Band gap
- YbGa₅Co: 0 eV
- Ga0.90In0.10Se: 1.92 eV
- Ga0.995B0.005Se: 1.96 eV
- GaN: 3.4 eV
- Ga0.917In0.083As0.079Sb0.921: 0.62 eV
- AgGaSe₂: 1.8 eV
- ThGa₄Co: 0 eV
- GaS: 2.5 eV
- CuGaSnSe₄: 1.42 eV
- In1.6Ga0.4HgSe4: 1.69 eV